Bandgap
- SrPt2Sb2: 0 eV
- Sr2TiO3F2: 3.36 eV
- SrIr4In2Ge4: 0.25 eV
- Ba0.35Sr0.65Si2: 1.15 eV
- Sr3MgSi2O8: 5.96 eV
- SrB6: 1.0 eV